Ba0.6Sr0.4TiO3 is known to have a band gap of 3.1 eV.

The accepted value for the band gap of LiCu3TiS4 is 2.23 eV.